Measurements on ZnSb2O6 (P-31m, powder) yield a unit cell of a = 5.114 Å, c = 4.568 Å.
By experiment, one obtains for CsB3H8 (Ama2) a unit cell of a = 8.872 Å, b = 8.669 Å, c = 7.43 Å, 11.91 Å³ per atom.
By experiment, one obtains for Mn3CoSi0.05Ge0.95 (P213, 295 K) a unit cell of a = 6.389 Å.
Measurements on CsCu5S3 (Pmma) yield a unit cell of a = 9.635 Å, b = 3.955 Å, c = 8.951 Å, 18.95 Å³ per atom.